K₂Zn₃Se₄ has a 3.0 eV gap.

For Ba₄Ga₄SnSe₁₂, the gap is 2.16 eV.